Experimental results

According to lab measurements, TmCrO3 (Pnma, powder) has a unit cell of a = 5.506 Å, b = 7.507 Å, c = 5.214 Å.
According to lab measurements, DyOCl (P4/nmm, powder) has a unit cell of a = 3.911 Å, c = 6.62 Å.
In the laboratory, Ga (Cmcm, 257 K) shows a unit cell of a = 2.9 Å, b = 8.13 Å, c = 3.17 Å, 18.68 Å³ per atom.
According to lab measurements, C14H18Br4GeN2 (C2/m, 173 K) has a unit cell of 11.66 Å³ per atom.
According to lab measurements, Mo3N2Cl11 (Pca21) has a unit cell of a = 12.56 Å, b = 10.019 Å, c = 13.301 Å, 26.15 Å³ per atom.
According to lab measurements, NdNiC2 (Amm2, powder, orthorhombic CeNiC2-type, Amm2 setting, 300 K) has a unit cell of a = 3.783 Å, b = 4.536 Å, c = 6.128 Å.
According to lab measurements, Ba2Nb6Te2O21 (C2/m) has a unit cell of 14.57 Å³ per atom.
In the laboratory, HgCu2SnS4 (I-42m) shows a unit cell of a = 5.57 Å.
In the laboratory, V (Im-3m) shows a unit cell of a = 3.024 Å, 13.83 Å³ per atom.
In the laboratory, BiSeI (Pnma, film) shows a unit cell of a = 8.64 Å, b = 4.19 Å, c = 10.49 Å.
In the laboratory, K2CuH12Se2O14 (P21/c) shows a unit cell of 11.17 Å³ per atom.
According to lab measurements, UAg2P2H2CO8 (P21/c, 193 K) has a unit cell of 12.73 Å³ per atom.
In the laboratory, Hf2SeB (P63/mmc) shows a unit cell of a = 3.523 Å, c = 12.478 Å.
According to lab measurements, BiAlO3 (R3c, powder) has a unit cell of a = 5.375 Å, c = 13.391 Å.
In the laboratory, K2BeO2 (P21/c) shows a unit cell of a = 7.09 Å.
In the laboratory, VMoO5 (P4/n) shows a unit cell of a = 6.608 Å.
According to lab measurements, Y3NbO7 (Fm-3m) has a unit cell of a = 5.25 Å.
In the laboratory, NiH12(N3O2)2 (C2/m, 295 K) shows a unit cell of a = 10.628 Å, b = 6.887 Å, c = 5.974 Å.
In the laboratory, YbGeIr (Pnma) shows a unit cell of a = 6.711 Å, b = 4.215 Å, c = 7.572 Å, 17.85 Å³ per atom.
In the laboratory, H13C5N3O2 (Pbcm, 100 K) shows a unit cell of a = 4.585 Å, b = 19.131 Å, c = 8.905 Å, 8.49 Å³ per atom.
According to lab measurements, H6C4SN2O4 (P212121, 103 K) has a unit cell of a = 5.174 Å, b = 9.37 Å, c = 13.919 Å, 9.92 Å³ per atom.
In the laboratory, K2VO2F3 (Pnma) shows a unit cell of a = 7.379 Å, b = 5.64 Å, c = 11.413 Å, 14.84 Å³ per atom.
According to lab measurements, KUVO6 (P21/c) has a unit cell of 15.65 Å³ per atom.
According to lab measurements, CeH3C3O6 (R3m, 296 K) has a unit cell of a = 10.706 Å, c = 4.12 Å, 10.49 Å³ per atom.